Sr2ZnGe2O7 has a 4.31 eV bandgap. GeIrTi has a bandgap of 0 eV. It is a metal. The bandgap of LaIrGe3 is 0 eV, as it is metallic. Consider Sr2FeGe2S6O, which has a bandgap of 2.24 eV. Nd4(GeS4)3 is known to have a bandgap of approximately 2.62 eV. GePtYb has a bandgap of 0 eV. It is a metal. La2Rh3Ge5 is a metal, with no bandgap. SrPtGe3 has a bandgap of 0 eV. It is a metal. The accepted value for the bandgap of K2Cu2GeS4 is around 2.3 eV. What is the bandgap of Sr18Ge9O5S31? It is 3.61 eV.